For Cs2SnI5.28Br0.72, E_g = 1.29 eV. The band gap of Cs2SnS14 is approximately 2.44 eV. CsPbBr0.6Cl2.4's band gap is 2.79 eV. The band gap in CsSnI2Br amounts to 1.4 eV.